Reported measurements

In the laboratory, GdPt (Pnma) shows a unit cell of a = 7.16 Å, b = 4.46 Å, c = 5.57 Å, 22.3 Å³ per atom. In the laboratory, TlNO2 (P3121, powder) shows a unit cell of a = 5.55 Å, c = 7.32 Å. According to lab measurements, Cr3PdN (Pm-3m) has a unit cell of a = 3.89 Å. According to lab measurements, K2Ga2B2O7 (P321) has a unit cell of a = 8.57 Å, c = 8.69 Å, 14.1 Å³ per atom. According to lab measurements, CoH2C2N4 (Pnnm, 293 K) has a unit cell of a = 6.57 Å, b = 8.81 Å, c = 3.26 Å, 10.5 Å³ per atom. According to lab measurements, HfGe2 (Cmcm, polycrystal) has a unit cell of c = 3.75 Å. According to lab measurements, BaSmCuS3 (Cmcm, powder) has a unit cell of a = 4.07 Å. In the laboratory, Ba2MnS3 (Pnma, 293 K) shows a unit cell of a = 8.89 Å, b = 4.34 Å, c = 17.22 Å, 27.7 Å³ per atom. According to lab measurements, ErNiAl (P-62m, 296 K) has a unit cell of a = 6.97 Å, c = 3.8 Å. In the laboratory, CoSb3 (Im-3) shows a unit cell of a = 9.03 Å, 23.0 Å³ per atom. According to lab measurements, Cs2HgCl4 (Pnma, powder, orthorhombic, 300 K) has a unit cell of a = 9.82 Å, b = 7.61 Å, c = 13.42 Å. According to lab measurements, Nb3.076Pt0.924 (Pm-3n) has a unit cell of a = 5.16 Å.